Al0.452Ga0.548As (F-43m, 293 K) by measurement -> unit cell a = 5.657 Å
Fe3S4 (Fd-3m) by measurement -> unit cell a = 9.876 Å, 17.20 Å³ per atom
Na2CuF4 (P21/c) by measurement -> unit cell c = 5.612 Å
BaScO2F (Pm-3m, 100 K) by measurement -> unit cell a = 4.17 Å
YbSn3 (Pm-3m) by measurement -> unit cell a = 4.681 Å
RbMnBr3 (P63/mmc) by measurement -> unit cell a = 7.56 Å, c = 6.35 Å, 31.43 Å³ per atom
Rb2MnF5 (P4/mmm) by measurement -> unit cell c = 4.14 Å
TiBr4 (Pa-3) by measurement -> unit cell a = 11.258 Å, 35.67 Å³ per atom